Measured properties

## PbSe (Fm-3m): Reciprocal of the increase in linear thermal expansion coefficient over pure PbSe when 37% of the Pb is replaced by Sn (positive: the alloy expands faster, by about 2.6e-6 per K, taken as proportional to Sn content), from an empirical fit to X-ray lattice constants of Pb1-xSnxSe with x = 0 to 0.37 at 100 to 300 K
Experimental results
value: 3.8 1e5 K